The forbidden gap is 1.65 eV for Ba3In2O5Cu2S1.5Se0.5, 2.56 eV for Rb2Sn4S9, 3.4 eV for ZnPS3, 2.06 eV for Na8Sn2(Ge2S6)2, 2.3 eV for K2Cu2GeS4, 2.04 eV for Tl6SI4, 1.46 eV for KCu3S2, 1.1 eV for Sn2S3, 2.4 eV for NaIn5S8 and 3.15 eV for Sr2GeGa2S6O.